Experimental results

Ba2TaBiO6 (R-3, powder): Approximate temperature at which Ba2BiTaO6 changes on heating from the rhombohedral R-3 structure (stable at room temperature) to the cubic Fm-3m structure; the transition appears continuous (second order) by measurement -> value 250 degrees C
ZrO2 (P42/nmc): Temperature of the tetragonal-to-monoclinic transformation of ZrO2 with 16.1 mol% TiO2 in solid solution (approximate); Ti lowers it, stabilising the tetragonal phase by measurement -> value 675 degrees C
CsCl (Fm-3m, powder): Onset temperature, on heating at ambient pressure, of the structural transition of pure CsCl from the CsCl type (Pm-3m, stable below) to rocksalt (Fm-3m, stable above) by measurement -> value 471 degrees C
Ni (Fm-3m): Chemical order-disorder temperature of Ni with 25 at.% Pt (Ni3Pt): on cooling below it, the disordered fcc solid solution orders into the cubic L1_2 structure by measurement -> value 580 degrees C
HgS (P3221, powder): Temperature of the reversible structural transition from cinnabar (stable below) to zinc-blende HgS (metacinnabar, stable above) in pure HgS at about one atmosphere (uncertainty 2 degrees) by measurement -> value 344 degrees C
BaTiO3 (R3m): Ferroelectric ordering (Curie) temperature, rhombohedral to cubic paraelectric in one dielectric anomaly, with 15% of Ti replaced by Sn; down from a Curie point of 130 C in undoped BaTiO3 by measurement -> value 10 degrees C
TiSi2 (Cmcm, film): Temperature at which C49 TiSi2 transforms to C54 on heating at 3 K/s, for a film grown from Ti on Si with a 0.64 nm Al interlayer; Al raises it from 767 degrees C without Al, so C49 survives to higher temperature (a kinetic, not equilibrium, temperature; most Al lies near the upper interface of the TiSi2, and the amount dissolved in it is not given) by measurement -> value 853 degrees C
NaNbO3 (R3c, powder): Temperature at which the ferroelectric rhombohedral (R3c) phase of NaNbO3 with 12% of Na replaced by Li is about half converted to the polar orthorhombic (P21ma) phase on heating (91% R3c at 50 C, 53% at 100 C, none at 150 C) by measurement -> value 100 degrees C